Li0.2Na0.8AsSe2 exhibits a bandgap of approximately 1.57 eV.

LiNb0.94Ta0.06O3 possesses a bandgap of approximately 3.87 eV.